La5Ge3
Band gap: 0 eV

LaH3
Band gap: 1.87 eV

La2S3
Band gap: 2.8 eV

LaN5Si3
Band gap: 4.5 eV

LaOs4P12
Band gap: 0 eV

La4Se3O4
Band gap: 1.89 eV

La
Band gap: 0 eV

LaS3Y
Band gap: 2.0 eV

LaCuGa3
Band gap: 0 eV

LaS0.254Se0.746F
Band gap: 2.28 eV